For CoAs2, the band gap is 0.35 eV.

CoU6 has no band gap: it is a metal.

NiCo2S4 is a metal, with no band gap.

For CeCoSi, the band gap is zero.

CoGa2O4 is a wide-gap material whose band gap is around 3.55 eV.

For Co, the band gap is zero.